Values from experiment

[lab-measured] Fe (Im-3m, polycrystal, 295 K): Average distance from a substitutional Cr atom to its first-shell neighbours in bcc Fe containing 12.7 at.% Cr, by Cr K-edge EXAFS at room temperature: value = 2.46 A
[lab-measured] NaMnF4 (P21/c, powder, 4 K): Lattice constant b (in the layer, P21/c) in the antiferromagnetic state at 4 K, against 4.892(1) Å in the paramagnetic state at 70 K; the difference includes ordinary thermal contraction: value = 4.889 A